Table 1. Forbidden gap of some solids
Material	$E_g$ (eV)
V5Al8	0
Sr3AlSb3	0.7
cerium dialuminide	0
lanthanum aluminum germanide	0
PrTi2Al20	0
UAl2Si2	0